Table 8. Band gap of some solids
Material	E_g (eV)
K2Ag2GeSe4	2.0
Ag5SbS4	1.6
Cs2BiAgCl6	2.77
silver chromium diselenide (AgCrSe2)	0.5